| formula | band gap [eV], lab-measured |
|---|---|
| LiIn(IO3)4 (P-1, optical diffuse reflectance) | 4.27 |
| K7NbAs4 (Pmn21) | 1.8 |
| CH5N2SnBr3 (Pm-3m, film, UV-vis absorption onset) | 2.63 |
| Ag3AsO4 (P-43n, powder) | 1.6 |
| GaP (F-43m, zinc blende, 10 K) | 2.34 |
| In4Se3 (Pnnm) | 0.65 |
| W0.99Bi0.01O3 (P21/c, nanostructure, UV-visible spectra) | 2.55 |
| Sm2Te3 (Pnma) | 0.7 |
| SrTaO2N (I4/mcm, diffuse reflectance) | 2.16 |
| GaSb (F-43m, zinc blende, temperature-dependent photoluminescence, 0 K) | 0.81 |
| Bi2MoO6 (Pca21, powder, Aurivillius layered, UV-Vis diffuse reflectance, 300 K) | 2.72 |
| TiO2 (P42/mnm, rutile) | 3.05 |